| Material | Eg (eV) |
|---|---|
| AgHgPS4 | 2.63 |
| Rb2AgPS4 | 2.6 |